## C4H4O7N6 (P-1, 100 K)
Measured results
unit cell: 11.13 Å³ per atom

## ErMn2O5 (Pbam)
Measured results
unit cell: a = 7.23 Å, b = 8.444 Å, c = 5.652 Å, 10.78 Å³ per atom

## Rb2S3 (Cmc21)
Measured results
unit cell: a = 7.513 Å, b = 10.375 Å, c = 7.769 Å, 30.28 Å³ per atom

## Co0.4Mn0.6B (Pnma)
Measured results
unit cell: a = 5.5 Å, b = 2.97 Å, c = 4.08 Å

## YbRhIn (Pnma)
Measured results
unit cell: a = 6.929 Å, b = 4.141 Å, c = 8.49 Å

## CaCu1.75As2 (I4/mmm, 295 K)
Measured results
unit cell: a = 4.129 Å, c = 10.251 Å

## Lu2MnCoO6 (P21/c, powder, 295 K)
Measured results
unit cell: a = 5.16 Å, b = 5.542 Å

## C24H15BF4O8S8 (P-1, 240 K)
Measured results
unit cell: a = 7.224 Å, b = 9.749 Å, c = 10.892 Å